Take the band gap of Tl2CdGeSe4 to be approximately 1.71 eV. It takes approximately 3.9 eV to lift an electron across the band gap of Ca2CdTeO6. What is the band gap of Zn5CdSe6? It is around 2.43 eV. What is the band gap of EuCdGeSe4? It is approximately 2.25 eV.